Cd0.908Zn0.092Te has an energy gap of approximately 1.56 eV. Bi2Te1.584S1.416 is a narrow-gap material. Its energy gap is 0.2 eV. AuTeI is a semiconductor. Its energy gap is approximately 0.9 eV. MgTe exhibits an energy gap of 3.5 eV. The energy gap of TeY is 0 eV, as it is metallic. With an energy gap of 0.69 eV, Te₂I is a semiconductor.